Ga2Au (Fm-3m) was studied experimentally, and its unit cell equals a = 6.063 Å, 18.57 Å³ per atom. As measured, (NH4)2OsBr6 (Fm-3m, 200 K) is found to have a unit cell of a = 10.354 Å.